LiNiO₂ is a narrow-gap material with a band gap of approximately 0.4 eV.

Sr₂PbO₄ has a 1.75 eV band gap.

Bi₂Sn₂O₇ is known to have a band gap of 2.75 eV.

SrBi₂Nb₂O₉ (E_g = 3.43 eV) is a wide-gap material.

Bi₂Mo₂O₉ has a 3.1 eV band gap.

It takes around 0.07 eV to lift an electron across the band gap of CaV₂O₄.

Ba₂ScTaO₆ is a wide-gap material whose band gap is 4.66 eV.

CsIO₃ is a wide-gap material whose band gap is about 4.2 eV.

For Mg₃Pb₃TeP₂O₁₄, E_g = 4.96 eV.

Another example is PrZnAsO, with a band gap of approximately 1.9 eV.